InPS₄ is known to have a forbidden gap of 3.44 eV.

The forbidden gap in copper indium diselenide amounts to 1.02 eV.